formula, source, unit cell
In0.428Sn0.52Pd3.052 (I4/mmm), experimental, "a = 4.1 Å, c = 7.48 Å"
Pd0.862Ta0.138 (Fm-3m), experimental, a = 3.9 Å
"Mg3Nb2CoO9 (P-3c1, 295 K)", experimental, "a = 5.17 Å, c = 14.06 Å"
"H3C2O2 (P21/c, 150 K)", experimental, 9.6 Å³ per atom